What is the gap of titanium disilicide? It has none, as it is a metal.

KLaTiO4 has a 4.09 eV gap.

What is the gap of MgTi2(PO5)2? It is around 3.37 eV.

Titanium digermanide is metallic, so its gap is 0 eV.

The gap is 3.6 eV in KTiNbO5, against 3.32 eV in Ti0.99Sn0.01O2.